The accepted value for the band gap of Ba2FeSbS5 is about 0.95 eV.

Consider Gd2FeSbO7, which has a band gap of about 2.15 eV.

EuFe2P2 has no band gap: it is a metal.

FeGe2 is a metallic conductor, and has no band gap.

What is the band gap of FeGeU? It has none, as it is a metal.

The accepted value for the band gap of LiLuF4 is around 11.0 eV.

The band gap in LaS0.513Se0.487F amounts to 2.35 eV.

SrFBiS2 has a 1.07 eV band gap.

Sr2SnS3F2's band gap is 3.06 eV.

Na3Sn2ClF6 is a wide-gap material. Its band gap is about 3.88 eV.